{"formula": "ErFe2Si2 (I4/mmm, powder, 293 K)", "source": "experimental", "unit cell": "a = 3.88 Å, c = 9.88 Å"}
{"formula": "Th6Mn23 (Fm-3m)", "source": "experimental", "unit cell": "a = 12.52 Å, 16.9 Å³ per atom"}
{"formula": "NaNbO3 (P2221)", "source": "experimental", "unit cell": "a = 5.5 Å, b = 5.57 Å, c = 15.52 Å, 11.9 Å³ per atom"}
{"formula": "SrGd2Al2O7 (I4/mmm)", "source": "experimental", "unit cell": "a = 3.71 Å, c = 19.78 Å"}
{"formula": "Tm2Te2S2O13 (P-1, 100 K)", "source": "experimental", "unit cell": "14.3 Å³ per atom"}
{"formula": "Cu3PSe4 (Pmn21)", "source": "experimental", "unit cell": "a = 7.7 Å, b = 6.66 Å, c = 6.38 Å, 20.4 Å³ per atom"}
{"formula": "ZrAs2 (Pnma, orthorhombic PbCl2-type, Pnma setting)", "source": "experimental", "unit cell": "a = 6.8 Å, b = 3.69 Å, c = 9.03 Å"}
{"formula": "HfSiO4 (I41/amd)", "source": "experimental", "unit cell": "a = 6.57 Å, c = 5.96 Å, 10.7 Å³ per atom"}